Table 3. Bandgap of some solids
Material	E_g (eV)
PbVO₂(SeO₃)F	2.69
CsPbBr0.3Cl2.7	2.86
Pb0.94Sn0.06Se0.94Te0.06	0.16
YPd₂Pb	0
Pb0.85Sn0.15Te	0.11
lead monotelluride (PbTe)	0.31
Pb₇Sb₈S₁₉	1.4
PbBi0.4Sb1.6Te4	0.16
Pb₅(VO₄)₃Cl	2.99
Pb0.88Ge0.12Se	0.28